The band gap of CsNiCl3 is 3.51 eV.

Ni3Sn4 is a metal (Eg = 0 eV).

NiAl is metallic, so its band gap is 0 eV.

NbNi2Al is metallic, so its band gap is 0 eV.